compound	value (lab-measured) [meV per % Mn]
GaN (P63mc, film): Rise of the band gap of wurtzite Ga1-xMnxN per 1% of Ga replaced by Mn, from the A-exciton shift against the GaN buffer at low temperature; linear fit for x up to 0.87%, uncertainty 2.6 (positive = gap widens)	27.4